| Material | Energy gap (eV) |
|---|---|
| Sr2MnGe2O7 | 3.5 |
| ZrGeTe4 | 0.5 |